Sn3Se5S
Forbidden gap: 1.41 eV

FeNi2Se4
Forbidden gap: 0 eV